| Compound | Bandgap (eV) |
|---|---|
| uranium diantimonide (USb2) | 0 |
| Sb1.97Cr0.03Te3 | 0.17 |
| Cu3SbSe4 | 0.31 |
| ruthenium diantimonide (RuSb2) | 0.3 |